Energy gap
- SnS0.83Se1.17: 1.53 eV
- AgIn0.95Sn0.05O2: 2.05 eV
- Pd2SnTm: 0 eV
- NaSn0.5Mn0.5S2: 0.7 eV
- K2Sn2S5: 2.36 eV
- HgSn: 0 eV
- Cu3NaSn2O6: 2.2 eV
- SnMo6Se8: 0 eV
- BaSn(PO4)2: 3.65 eV
- Cu2BaSnS4: 1.95 eV